GaTaO4's forbidden gap is 4.61 eV.

For CeClO, the forbidden gap is around 3.05 eV.

The forbidden gap of LaNiO3 is 0 eV, as it is metallic.

Sm2CuO4 exhibits a forbidden gap of around 1.2 eV.

The forbidden gap of CoTa2O6 is about 3.22 eV.

Another example is BaZn(SeO3)2, with a forbidden gap of approximately 3.8 eV.